The accepted value for the band gap of Nd2SO2 is 4.28 eV. Another example is Ag0.5In0.5ZnS2, with a band gap of approximately 1.95 eV. The band gap of LaMo6S8 is 0 eV, as it is metallic. CsInSnS4 is characterized by a band gap of 2.92 eV. The conduction band of LaErS3 lies about 1.6 eV above its valence band. The valence and conduction bands of Ca2GeGa2S6O are separated by approximately 3.15 eV.